Pd₂SnU₂
Band gap: 0 eV

Bi₂Pd
Band gap: 0 eV

Pd1.5Te2
Band gap: 0 eV

BiPdSe
Band gap: 0 eV

PdSb
Band gap: 0 eV

UPd₂In
Band gap: 0 eV